Forbidden gap
- FeZnMo3O8: 1.2 eV
- Bi2Mo3O12: 2.88 eV
- GdMo6S8: 0 eV
- NH4Zn2BO3Cl2: 6.53 eV
- V2GeN: 0 eV
- C4H10N2O4: 5.1 eV
- Mg0.457Mn0.543SiN2: 3.6 eV
- BeGeN2: 4.9 eV
- Nb3Al2N: 0 eV
- TaN: 0 eV